Ti5Si3
Band gap: 0 eV

Ag2SrSiS4
Band gap: 2.08 eV

Ce4Si3S12
Band gap: 2.38 eV

Tl2SiSe3
Band gap: 2.1 eV

PrPt3Si
Band gap: 0 eV

Na2SrSiS4
Band gap: 3.87 eV

HfSi2
Band gap: 0 eV

Y4AlSiNO8
Band gap: 4.56 eV

Cu2ZnSiSe4
Band gap: 2.2 eV

Ca3SiO
Band gap: 0.87 eV